Some typical values of the energy gap are 0 eV for TbMo₆Se₈, 2.7 eV for Sr₂ZnMoO₆, 0 eV for Mo₇Ir₃, 0 eV for molybdenum monophosphide (MoP), 3.0 eV for molybdic anhydride (MoO₃) and 0 eV for molybdenum diarsenide.